E_g(Li3GaP2) = 2.18 eV.

The conduction band of CeZn3P3 lies around 0.37 eV above its valence band.

K2Ce(PO4)2 has a 2.46 eV band gap.

WP2 is a metal (E_g = 0 eV).

For GaAs0.6P0.4, the band gap is 1.91 eV.

CoP3's band gap is 0.43 eV.

For NaSnP, the band gap is 0.95 eV.

With a band gap of about 2.03 eV, GaP0.5As0.5 is a semiconductor.

For AgHgPS4, the band gap is 2.63 eV.

The accepted value for the band gap of CoP2 is 0.34 eV.